- FeSe0.9S0.1 (P4/nmm): unit cell (measured) a = 3.763 Å, c = 5.503 Å
- Li3AlAs2 (Cmce): unit cell (measured) a = 11.894 Å, b = 12.15 Å, c = 6.005 Å
- Ba3In2Cu2S0.5Se1.5O5 (I4/mmm): unit cell (measured) c = 27.841 Å
- Fe3Mo3C (Fd-3m, powder): unit cell (measured) a = 11.099 Å
- Cd0.77Sr0.23F2 (Fm-3m): unit cell (measured) a = 5.488 Å
- Ti5.096Si2.712Al0.192 (P63/mcm): unit cell (measured) a = 7.471 Å, c = 5.155 Å
- Fe1.2Al0.8O3 (R-3c): unit cell (measured) a = 4.934 Å, c = 13.458 Å
- ThFe2 (I4/mmm): unit cell (measured) a = 4.038 Å, c = 9.82 Å, 26.69 Å³ per atom
- BeAl2O4 (Pnma): unit cell (measured) b = 5.481 Å
- CuAuSe4 (P21/m): unit cell (measured) 21.67 Å³ per atom
- LiBGeO4 (I-4): unit cell (measured) a = 4.502 Å, c = 6.901 Å
- TiPH9C2N2O5 (P21/c, 150 K): unit cell (measured) 8.30 Å³ per atom
- AsH7C2O2 (C2/c, 200 K): unit cell (measured) 9.77 Å³ per atom
- Ba2VN3 (Cmce, powder): unit cell (measured) a = 5.861 Å, b = 11.463 Å, c = 12.912 Å
- GaCo (Pm-3m): unit cell (measured) a = 2.878 Å, 11.92 Å³ per atom
- BaNaH3Pd (P63/mmc, 150 K): unit cell (measured) a = 6.049 Å, c = 6.061 Å
- LaAgSO (P4/nmm): unit cell (measured) a = 4.05 Å, c = 9.039 Å
- CdTe (F-43m): unit cell (measured) a = 6.28 Å, 30.96 Å³ per atom
- USbAs (P4/nmm): unit cell (measured) a = 4.152 Å, c = 8.463 Å, 24.32 Å³ per atom
- RbH (Fm-3m): unit cell (measured) a = 6.037 Å
- K0.88Ti3.12Fe0.88O8 (I4/m): unit cell (measured) a = 10.125 Å, c = 2.979 Å
- CePt2In7 (I4/mmm, body-centered tetragonal, 2 K): unit cell (measured) a = 4.595 Å, c = 21.558 Å
- GaRu (Pm-3m): unit cell (measured) a = 3.01 Å, 13.64 Å³ per atom
- Mg2Nb2Co2O9 (P-3c1, 295 K): unit cell (measured) a = 5.168 Å, c = 14.097 Å